TiH₂ is metallic, so its band gap is 0 eV.

With a band gap of 3.5 eV, Sm₂Ti₂O₇ is a wide-gap material.

The accepted value for the band gap of CdTiO₃ is approximately 2.8 eV.

Consider Rb1.54Cu0.77Ti7.23O16, which has a band gap of about 2.35 eV.